The bandgap is 0.06 eV for La3Ir3O11, 0 eV for Sn4Ir, 0 eV for CeIr2, 0 eV for La3Ir4Sn13, 0 eV for IrSiZr, 0 eV for Ta3Ir, 0 eV for ThIrSi, 1.49 eV for IrI3, 0 eV for MoIr and 0 eV for Ti3Ir.